| Crystal | Band gap (eV) |
|---|---|
| In2FeS3.6Se0.4 | 1.33 |
| Ho(FeGe)2 | 0 |
| NdFeO3 | 2.06 |
| GeFe2O4 | 2.3 |
| LaFe2As2 | 0 |
| BaCu3GaS4 | 2.2 |
| Ga0.997B0.003Se | 1.96 |
| Ga0.917In0.083As0.079Sb0.921 | 0.62 |
| ZnGeGaN3 | 3.03 |
| GaPO4 | 7.1 |